It takes 4.0 eV to lift an electron across the bandgap of SrBi₂Ta₂O₉.

Take the bandgap of Cs₂NaBiCl₆ to be 3.42 eV.

Consider Bi₂ClIO₂, which has a bandgap of around 1.86 eV.

Cd₂BiVO₆ possesses a bandgap of around 2.78 eV.

HoBi is a metal ($E_g$ = 0 eV).

What is the bandgap of Cs3Bi0.8Sb1.2Br9? It is around 2.45 eV.